## LiLa2RuO6 (P21/c, powder, (P21/n setting): Linear compressibility of the a axis (P21/n setting) of La2LiRuO6 under hydrostatic pressure, not biaxial strain: -(1/a)(da/dP), positive meaning the axis shortens as pressure rises
Experimental results
value: 1.7 10^-3 GPa^-1

## LiLa2RuO6 (P21/c, powder, (P21/n setting): Linear compressibility of the b axis (P21/n setting) of La2LiRuO6 under hydrostatic pressure, not biaxial strain: -(1/b)(db/dP), positive meaning the axis shortens as pressure rises
Experimental results
value: 2.41 10^-3 GPa^-1